The band gap is 3.21 eV for LaCrO3, 1.6 eV for LaTmS3, 0.4 eV for LaZn3P3 and 0 eV for LaFe4Sb12.